Measured properties

According to lab measurements, Mg2SiO4 (Fd-3m) has a shear modulus of 119 GPa.
In the laboratory, Ca0.9988Sr0.0012CO3 (Pnma) shows a shear modulus of 37 GPa.
In the laboratory, Li4Mg (Im-3m, 298 K) shows a shear modulus of 6.6 GPa.
In the laboratory, MgB2 (P6/mmm, ceramic) shows a shear modulus of 115 GPa.
In the laboratory, CrSi2 (P6422) shows a shear modulus of 153 GPa.
According to lab measurements, SrLa2Al2O7 (I4/mmm, polycrystal, 88.1% dense) has a shear modulus of 100 GPa.
According to lab measurements, Ca3Al2Si3O12 (Ia-3d, nanostructure, cubic garnet, 300 K) has a shear modulus of 104 GPa.
In the laboratory, Bi (R-3m, polycrystal, 295 K) shows a shear modulus of 12 GPa.
In the laboratory, ZrMo2 (Fd-3m) shows a shear modulus of 66 GPa.
According to lab measurements, NbCr2 (Fd-3m) has a shear modulus of 82 GPa.
According to lab measurements, Na3AlF6 (P21/c, polycrystal, 99.5% dense) has a shear modulus of 27 GPa.
According to lab measurements, CaO (Fm-3m) has a shear modulus of 81 GPa.